What is the energy gap of Al2Mg3? It has none, as it is a metal.

How wide is the energy gap in Al2Se3? It's 3.1 eV.

What is the energy gap of CePtAl3? It has none, as it is a metal.

The energy gap of Ce3Al is 0 eV, as it is metallic.

MgAlB4 is metallic, so its energy gap is 0 eV.

The energy gap of YbAl2 is 0 eV, as it is metallic.